- BaClF (P4/nmm): melting point (measured) 1280 K
- BaSi2O5 (C2/c): melting point (measured) 1690 K